| Compound | Eg (eV) |
|---|---|
| (Al0.11Ga0.89)2O3 | 4.88 |
| Sr2CeIrO6 | 0.3 |
| BaNbO(IO3)5 | 3.64 |
| Te2P2O9 | 4.3 |